Experimental results

Measurements on Cs3Bi2Br9 (P-3m1, powder) yield a unit cell of a = 7.98 Å, c = 9.87 Å.

By experiment, one obtains for Pd2.048Au1.300Sn0.652 (Pm-3m) a unit cell of a = 4.005 Å.

Measurements on NdSi2Ru (P21/m) yield a unit cell of 18.17 Å³ per atom.

Measurements on SiO2 (R-3, 183 K) yield a unit cell of a = 13.776 Å, c = 41.546 Å, 18.97 Å³ per atom.